Experiment gives ZnAu2F8 (P21/c) a unit cell of 14.1 Å³ per atom.

Experiments find that Tl2ZnI4 (P21) has a unit cell of a = 7.66 Å, b = 7.97 Å.

Experiment gives TaSe1.2Te0.8 (P-3m1, 1T polymorph, 300 K) a unit cell of a = 3.55 Å.

Experiments find that Si2Ag6O7 (C2/m) has a unit cell of 14.1 Å³ per atom.

Experiment gives CeYRhSi3 (P63/mmc, AlB2-derived hexagonal) a unit cell of a = 8.18 Å, c = 8.19 Å.

Experiments find that LuTbV2O8 (I41/amd) has a unit cell of a = 7.1 Å, c = 6.28 Å.

Experiments find that Sr2CrTaO6 (I4/m, powder, 295 K) has a unit cell of a = 5.58 Å, c = 7.88 Å.

Experiments find that Cs3ClO (Pnma) has a unit cell of a = 9.44 Å, b = 4.45 Å, c = 16.32 Å, 34.3 Å³ per atom.

Experiments find that Ti1.041Al1.944Ni0.015 (I41/amd) has a unit cell of a = 3.97 Å, c = 24.29 Å.

Experiments find that EuRu4P12 (Im-3) has a unit cell of a = 8.04 Å.

Experiment gives Th2Hg (I4/mcm) a unit cell of a = 7.7 Å, c = 5.9 Å, 29.1 Å³ per atom.

Experiments find that Ba2SmInTe5 (Cmc21, 153 K) has a unit cell of a = 4.53 Å, b = 20.15 Å, c = 14.09 Å, 35.8 Å³ per atom.